Band-gap energy
- CuTaN₂: 1.5 eV
- CaNbO₂N: 2.0 eV
- LiGe₂N₃: 4.16 eV
- BN (hexagonal): 5.96 eV